| Crystal | Band gap (eV) |
|---|---|
| Zn0.51Mn0.49Ga2Se4 | 2.38 |
| Ba2ZnS3 | 3.18 |
| K2Zn3Se4 | 3.0 |
| K2ZnSe2 | 3.4 |
| Cu2ZnSnS0.92Se3.08 | 1.19 |
| Zn3Ta2O8 | 4.5 |
| Zn0.07Cd0.93S | 2.5 |
| ZnSe | 2.7 |
| Zn0.9Ga0.1N0.1O0.9 | 2.82 |
| ZrCo2Zn20 | 0 |